Experiments find that C6H2O6N3Cl (P21/c) has a unit cell of 12.88 Å³ per atom.
Experiment gives C3H4O2 (P212121, 150 K) a unit cell of a = 6.122 Å, b = 8.535 Å, c = 11.854 Å, 8.60 Å³ per atom.
Experiments find that Ca2In (Pnma) has a unit cell of a = 7.275 Å, b = 5.371 Å, c = 9.99 Å, 32.53 Å³ per atom.
Experiment gives GdScGe (I4/mmm, powder) a unit cell of a = 4.256 Å, c = 15.524 Å.